Some typical values of the gap are 1.1 eV for K3Sb (α), 2.35 eV for (K3I)SmB12(GaS4)3, 3.5 eV for K2Ti6O13, 3.9 eV for K2ZnS2, 3.4 eV for KLaGeS4 and 11.61 eV for Kr.